Ag2F has a band gap of 0 eV. It is a metal. For YOF, the band gap is approximately 7.2 eV. The band gap of KCa2Fe4As4F2 is 0 eV, as it is metallic. K2Pb3C3O9F2 is a wide-gap material. Its band gap is 4.32 eV. Take the band gap of SmSF to be about 2.53 eV. Take the band gap of CF0.5 to be 2.2 eV.